Measured properties

In the laboratory, H8C2SNCl (P21/c, 173 K) shows a unit cell of 10.78 Å³ per atom. According to lab measurements, NdP5O14 (P21/c, 280 K) has a unit cell of 12.83 Å³ per atom. According to lab measurements, MgB2 (P6/mmm, hexagonal AlB2-type, 300 K) has a unit cell of a = 3.085 Å, c = 3.522 Å. In the laboratory, Mg0.951Fe0.062SiO3 (Pnma, 290 K) shows a unit cell of a = 4.932 Å. In the laboratory, Rb2MnF4 (I4/mmm, tetragonal K2NiF4 type) shows a unit cell of a = 4.215 Å, c = 13.77 Å. In the laboratory, Bi2Te3Cu0.05 (R-3m) shows a unit cell of a = 4.386 Å, c = 30.503 Å. In the laboratory, TlBF4 (Pnma) shows a unit cell of a = 9.47 Å, b = 5.81 Å, c = 7.4 Å, 16.96 Å³ per atom. According to lab measurements, V0.6Ti0.4 (Im-3m) has a unit cell of a = 3.134 Å. According to lab measurements, Sr2CaTeO6 (P21/c) has a unit cell of 13.91 Å³ per atom. In the laboratory, Hg3Se2Cl2 (I213) shows a unit cell of a = 9.06 Å, 26.56 Å³ per atom. According to lab measurements, C12H24AgI3S6 (C2/m, 290 K) has a unit cell of 12.63 Å³ per atom. According to lab measurements, CsBa2N15 (Pnma) has a unit cell of a = 12.928 Å, b = 10.966 Å, c = 8.858 Å, 17.44 Å³ per atom. In the laboratory, H6C3Se2SO3F3 (P-1, 173 K) shows a unit cell of 12.73 Å³ per atom. In the laboratory, Bi2Te2Se (R-3m) shows a unit cell of c = 29.766 Å. According to lab measurements, ErB2C2 (P4/mbm, polycrystal) has a unit cell of c = 3.508 Å. According to lab measurements, In2S3 (R-3c) has a unit cell of a = 6.561 Å, c = 17.57 Å, 21.83 Å³ per atom. In the laboratory, MgCrF6 (R-3) shows a unit cell of a = 5.091 Å. In the laboratory, NaSi2(HO2)3 (Fdd2) shows a unit cell of a = 15.979 Å, b = 18.25 Å, c = 7.16 Å. According to lab measurements, Ho2Ge2O7 (P41212) has a unit cell of c = 12.381 Å. According to lab measurements, DyV6Sn6 (P6/mmm, 295 K) has a unit cell of a = 5.516 Å, c = 9.187 Å. According to lab measurements, SmClO (P4/nmm) has a unit cell of a = 3.982 Å, c = 6.721 Å, 17.76 Å³ per atom. In the laboratory, PbO (P4/nmm, 78 K) shows a unit cell of a = 3.965 Å, c = 4.996 Å, 19.63 Å³ per atom. According to lab measurements, C14H10N2NiO4S4 (P-1, 150 K) has a unit cell of 11.36 Å³ per atom. According to lab measurements, CoC6O10N2H4 (C2/c, 293 K) has a unit cell of 10.30 Å³ per atom.